Table 2. Band gap of some solids
Material	Eg (eV)
GeSnS3	2.23
Mn2Ga2S5	1.58